{"formula": "Na2NiFeF7 (Imma)", "source": "experimental", "unit cell": "b = 10.305 Å"}
{"formula": "Cs2C2O4 (P21/c)", "source": "experimental", "unit cell": "a = 6.622 Å, b = 11.004 Å, c = 8.613 Å"}
{"formula": "LiAl (Fd-3m)", "source": "experimental", "unit cell": "a = 6.376 Å"}
{"formula": "KNaH12CO9 (P21/c, 293 K)", "source": "experimental", "unit cell": "9.81 Å³ per atom"}
{"formula": "Y0.25La1.75Ni7 (P63/mmc)", "source": "experimental", "unit cell": "a = 5.054 Å, c = 24.63 Å"}
{"formula": "Sn3.07Se4.93S1.00 (P-3m1)", "source": "experimental", "unit cell": "a = 3.8 Å"}
{"formula": "NiH8C2S2N6 (P21/c, 293 K)", "source": "experimental", "unit cell": "10.35 Å³ per atom"}
{"formula": "ThAs2 (P4/nmm)", "source": "experimental", "unit cell": "a = 4.086 Å, c = 8.575 Å, 23.86 Å³ per atom"}
{"formula": "Li2Ca (P63/mmc, powder)", "source": "experimental", "unit cell": "a = 6.293 Å, c = 10.236 Å"}
{"formula": "Sb2Pt (Pa-3)", "source": "experimental", "unit cell": "a = 6.42 Å, 22.05 Å³ per atom"}
{"formula": "Bi4Se2.56S0.44 (R-3m)", "source": "experimental", "unit cell": "a = 4.247 Å, c = 39.706 Å"}
{"formula": "SrSi (Cmcm)", "source": "experimental", "unit cell": "a = 4.83 Å, b = 11.33 Å, c = 4.04 Å, 27.64 Å³ per atom"}